LaNiBN
Band gap: 0 eV

vanadium mononitride (VN)
Band gap: 0 eV

Na₆Si₃S₈O
Band gap: 3.57 eV

NaAl(MoO₄)₂
Band gap: 4.5 eV

NaTePO₅
Band gap: 3.83 eV

Na₃CuSnSe₄
Band gap: 2.07 eV

elemental sodium
Band gap: 0 eV

Na₄MgGe₂Se₆
Band gap: 2.53 eV

Na₂FeH₄C₅(N₂O)₃
Band gap: 2.45 eV

sodium antimonate
Band gap: 3.6 eV